The valence and conduction bands of copper tantalum sulfide (Cu3TaS4) are separated by about 2.75 eV.

Going from Nb0.78Ta0.22CuO3 to CsTaWO6, the band gap rises from 1.97 eV to 3.5 eV.

Tantalum tetratelluride (TaTe4) is a metallic conductor, and has no band gap.

For Bi2InTaO7, the band gap is approximately 2.81 eV.

Ag2Ta4O11 possesses a band gap of around 3.9 eV.